Energy gap
- PrTi₂Al₂₀: 0 eV
- PrFe₄P₁₂: 0 eV
- PtTa: 0 eV
- PuPt₂: 0 eV
- Tl₂Pt₃: 0 eV
- CePt₅: 0 eV